Reported measurements

C (Fd-3m): Nuclear quadrupole coupling constant (magnitude, +/- 2 MHz) of excited 19F implanted in trace amounts in diamond, at the site the authors interpret as distorted substitutional; an undistorted tetrahedral site would give zero. A second site, at 63 MHz, is assigned to an intrabond position | measured | value 56 MHz